formula, source, value [1e-8 eV cm]
"GaAs (P63mc, nanostructure, 10 K): Band-gap narrowing coefficient K of Be-doped wurtzite GaAs at 10 K: the band-edge luminescence peak falls from its undoped 1.516 eV by K times p^(1/3), with p the Be doping in cm-3 (positive K means a redshift; empirical fit to undoped, about 3e18 and about 1.1e19 cm-3 wires, with p only indicative, taken from the same wires' zinc-blende part)", measured, 1.5